Another example is Cd0.2945Hg0.7055Te, with a band gap of 0.22 eV.

For Cd₄HgTe₅, the band gap is 1.05 eV.

The band gap of CdYb₂S₄ is 2.5 eV.

ZnCdSe₂ exhibits a band gap of 2.1 eV.